The gap in RuSi amounts to 0.26 eV. What is the gap of SrRu₂As₂? It has none, as it is a metal. Cr₅Ru₃ is a metallic conductor, and has no gap. What is the gap of URu₄B₄? It has none, as it is a metal.